| Compound | $E_g$ (eV) |
|---|---|
| La3Rh4Pb13 | 0 |
| rhodium diphosphide | 1.0 |